Measurements on CoI2 (P-3m1) yield a Néel temperature of 11 K.
Measurements on NiSeO3 (Pnma, from the magnetic susceptibility) yield a Néel temperature of 98 K.
Measurements on SrFeO2 (P4/mmm, by neutron diffraction and Mössbauer spectroscopy, on a powder) yield a Néel temperature of 473 K.
Measurements on Dy2Ge5Ir3 (Ibam, by magnetic susceptibility, on a polycrystal) yield a Néel temperature of 7 K.